The band gap is 1.9 eV for ZrIrSb, 0 eV for ZrNb6, 0 eV for ZrZn2 and 0 eV for ZrRuSi.